Measured properties

In the laboratory, NdTl (Pm-3m) shows a unit cell of a = 3.848 Å, 28.49 Å³ per atom.
According to lab measurements, CuCSN (P63mc) has a unit cell of a = 3.85 Å, c = 10.938 Å.